Reported measurements

## RbHoSe2 (R-3m, 273 K)
Experimental results
unit cell: a = 4.187 Å, c = 23.652 Å, 29.92 Å³ per atom

## C6H5O (P21/c, 150 K)
Experimental results
unit cell: 10.25 Å³ per atom